Laboratory data

compound, source, value [GPa]
"CaF2 (Fm-3m, powder): Pressure at which CaF2, already changed from fluorite to cotunnite (Pnma), transforms to the Ni2In-type (P63/mmc) structure on compression with laser heating to about 2000 K; the reverse change on heating at 63 GPa brackets the boundary at 63-79 GPa", experimental, 79
"ZnO (Fm-3m, film): Pressure at which wurtzite turns into rock salt on compression with 13% of Zn replaced by Mg; it falls almost linearly with Mg content from 9.5 GPa in pure ZnO, so Mg favours the rock-salt phase", experimental, 7
"AgGaO2 (R-3m, powder, delafossite to monoclinic C2/c): delafossite to C2/c (HP1)", experimental, 10.5
"Hf (P63/mmc): Elastic constant C12 of the high-temperature bcc (beta) phase of Hf, which forms from hcp Hf on heating (value for the bcc phase itself, not a difference)", experimental, 103